Reported measurements

- PbCl2 (Pnma): Energy needed to form thermal vacancies in PbCl2, 1.55 eV (positive = costs energy), from ionic conductivity and Cl self-diffusion at 370-625 K. The abstract calls it the formation energy of vacancies; its size matches a whole Schottky set (one Pb plus two Cl vacancies), not a single vacancy. The two Cl sites are not distinguished: value (measured) 1.55 eV
- Li2O (Fm-3m): Energy by which the surface exciton of a Li2O single crystal lies below the bulk band gap, about 2 eV (positive means below the bulk gap; an excitonic loss peak, not a shift of the one-particle gap): value (measured) 2 eV
- Ta4GaSe8 (F-43m, polycrystal): Activation energy of electrical conduction between 250 and 320 K when all Ta is replaced by Nb (GaNb4Se8), up from 0.16 eV in GaTa4Se8: value (measured) 0.19 eV
- Cu (Fm-3m): Activation energy for tracer diffusion of dilute Co impurity atoms in bulk fcc Cu (a positive barrier for Co transport, not a heat of solution): value (measured) 2.2 eV
- ZrS2 (P-3m1, 300 K): Bowing parameter b of the lowest direct exciton energy (assigned to Gamma, above the indirect gap) in Zr(S1-ySey)2 over y = 0 to 1, with E = (1-y)E(ZrS2) + yE(ZrSe2) - b y(1-y); positive b means below the straight line. The peak falls with Se from 2.65 eV in ZrS2 to 1.92 eV in ZrSe2: value (measured) 0.35 eV
- AlGaAs2 (F-43m): Activation energy for thermal emission of an electron from the minority, shallower DX-like Se donor state (under 5% of the deep donor density) in Se-doped AlxGa1-xAs, x = 0.23 to 0.41 (a barrier, positive): value (measured) 0.24 eV
- SrTe (Fm-3m, 300 K): Change of the lowest direct gap of SrTe at the pressure-induced transition from rocksalt (B1) to CsCl type (B2, Pm-3m), B2 minus B1 at the transition pressure and 300 K; a discontinuous decrease of about 1 eV (approximate; negative means the gap narrows): value (measured) -1 eV
- Pt (Fm-3m, surface, (111) face, fcc): work function change relative to clean Pt(111), 2 ML Ag, area average: value (measured) -1.33 eV
- GaCuS2 (I-42d, film): Optical (sub-gap absorption) energy of the Fe-induced intermediate band in CuGa1-xFexS2 with x = 0.1 (10% of Ga replaced by Fe); the undoped film's direct gap is 2.43 eV: value (measured) 1.49 eV
- SiO2 (P42/mnm): Energy of the first intrinsic absorption band (a band maximum, not the edge) of rutile-type SiO2 (stishovite), seen as the first minimum of the luminescence excitation spectrum. It rises to 10.5 eV in alpha-quartz: value (measured) 9.8 eV
- Ga2S3 (Cc, 15 K): Peak photon energy of the D2 defect luminescence band of undoped monoclinic Ga2S3 at 15 K, tentatively assigned to an electron falling from the S-vacancy donor band to the lower of two Ga-vacancy acceptor levels (band-edge emission lies at about 3.36 eV): value (measured) 2.79 eV
- GeSe (Pnma, 100 K): Photon energy of the near-band-edge exciton peak in the photoconductivity of GeSe crystals doped with 0.5 at.% Bi (nominal), at 100 K; it is weaker but unshifted from the 1.32 eV of undoped crystals. The authors place Bi on Ge sites, not Se sites: value (measured) 1.32 eV